[lab-measured] BaTiO3 (P4mm, powder, 290 K): Pressure derivative of the bulk modulus, B' = dB/dP, of tetragonal BaTiO3 at 290 K, from a third-order Birch-Murnaghan fit (B0 = 122 GPa) between 0 and about 2.6 GPa; uncertainty 2; positive means it stiffens under hydrostatic pressure: value = 7 1
[lab-measured] LaScO3 (Pnma, powder, 295 K): Orthorhombic strain s = 2(b - a)/(a + b), Pbnm axes, with 40% of the La replaced by Y (up from 0.019 in LaScO3): value = 0.032 1
[lab-measured] AlN (P63mc, film): High-frequency (electronic) dielectric constant of AlN in the zinc-blende structure instead of wurtzite; the value itself, not a shift: value = 4.25 1
[lab-measured] PbF2 (Pnma, powder, cotunnite type, orthorhombic): pressure derivative of bulk modulus, third-order Birch-Murnaghan: value = 7.9 1